Values from experiment

composition	value (measured) [mol %]
Fe2As (P4/nmm, polycrystal): Solubility limit of Sb in tetragonal Fe2As at 700 degC, in equilibrium with bcc Fe and hexagonal Fe1+x(Sb,As), as Sb's share of all atoms in the Fe2As phase (about 8% of the As sites); a phase-equilibrium limit, not an enthalpy	2.8